Reported measurements

Task: give the experimental result for GdAl2 (Fd-3m).
Answer: saturation moment per atom 2.277 μB

Task: give the experimental result for Pr0.076923Fe0.446154Ga0.476923 (Immm, 5 K).
Answer: saturation moment per atom 1 μB

Task: give the experimental result for Mn0.4Al0.6Ni3 (Pm-3m).
Answer: saturation moment per atom 0.4 μB

Task: give the experimental result for ErAl3 (Pm-3m, 2 K).
Answer: saturation moment per atom 1.163 μB

Task: give the experimental result for Co (P63/mmc).
Answer: saturation moment per atom 1.715 μB

Task: give the experimental result for PrFe4As12 (Im-3, filled skutterudite, LaFe4P12 type, 2 K).
Answer: saturation moment per atom 0.1353 μB

Task: give the experimental result for Mn3AlC (Pm-3m, powder, 77 K).
Answer: saturation moment per atom 0.726 μB

Task: give the experimental result for MnAlCoNi (Pm-3m, 0 K).
Answer: saturation moment per atom 1.17 μB

Task: give the experimental result for TbO (Fm-3m, film, 10 nm, 2 K).
Answer: saturation moment per atom 2.55 μB

Q: What saturation moment per atom has been measured for La0.6Pb0.4MnO3 (R-3c)?
A: 0.64 μB.

Q: What saturation moment per atom has been measured for Fe2CoSi (F-43m, inverse Heusler Xa (Hg2CuTi type))?
A: 1.248 μB.

Task: give the experimental result for CeCuGe (P63/mmc, powder, 4.2 K).
Answer: saturation moment per atom 0.4 μB

Q: What saturation moment per atom has been measured for Sr0.92Ba0.08RuO3 (Pnma, 16 nm)?
A: 0.334 μB.

Task: give the experimental result for Eu(Sb3Ru)4 (Im-3, 1.8 K).
Answer: saturation moment per atom 0.4294 μB

Task: give the experimental result for Ta3CrS6 (P6322).
Answer: saturation moment per atom 0.28 μB

Q: What saturation moment per atom has been measured for Sc0.82Nb0.18Fe2 (P63/mmc, 4 K)?
A: 0.8633 μB.

Task: give the experimental result for CuS0.5O2.5 (C2/m, along b, 1.5 K).
Answer: saturation moment per atom 0.0575 μB

Task: give the experimental result for TiCo2Ge (Fm-3m, film, 50 nm, 10 K).
Answer: saturation moment per atom 0.475 μB

Q: What saturation moment per atom has been measured for Ce0.95Bi0.05Co1.85As2 (I4/mmm, 1.8 K)?
A: 0.2742 μB.

Task: give the experimental result for Fe0.54Mn0.46Al0.5B (Cmmm, 5 K).
Answer: saturation moment per atom 0.092 μB

Q: What saturation moment per atom has been measured for BaYMn2O5 (P4/nmm, powder)?
A: 0.1056 μB.

Task: give the experimental result for TiNiO3 (R-3, 1.5 K).
Answer: saturation moment per atom 0.446 μB

Task: give the experimental result for Mn2CoAl (F-43m, polycrystal, 5 K).
Answer: saturation moment per atom 0.5 μB

Q: What saturation moment per atom has been measured for CoFeMnGe (F-43m, 5 K)?
A: 1.052 μB.

Task: give the experimental result for MnGeCoNi (Fm-3m, 5 K).
Answer: saturation moment per atom 1.025 μB

Q: What saturation moment per atom has been measured for Zn0.25Fe2.75O4 (Fd-3m, 5 K)?
A: 0.6462 μB.

Q: What saturation moment per atom has been measured for Fe2CoSi (F-43m, polycrystal, 5 K)?
A: 1.22 μB.

Q: What saturation moment per atom has been measured for FeCoNiPt (Fm-3m, 50 K)?
A: 1.452 μB.

Task: give the experimental result for UGe2 (Cmmm, orthorhombic, ferromagnetic).
Answer: saturation moment per atom 0.4667 μB

Q: What saturation moment per atom has been measured for CoFe2Si (F-43m, polycrystal, 1.8 K)?
A: 1.3 μB.

Task: give the experimental result for HoMn6Sn6 (P6/mmm, powder, 4.2 K).
Answer: saturation moment per atom 0.2538 μB

Q: What saturation moment per atom has been measured for Hg0.98Au0.02Cr2Se4 (Fd-3m, 4.2 K)?
A: 0.7929 μB.